Table 7. Band gap of some solids
Material	E_g (eV)
NdMo₆Se₈	0
magnesium selenide (MgSe)	4.05
Cd0.56Mg0.44Se	2.7
Cu2CdGeS3.2Se0.8	1.88